U2Pd2In has no bandgap: it is a metal. For CsInSn2S6, $E_g$ = 2.47 eV.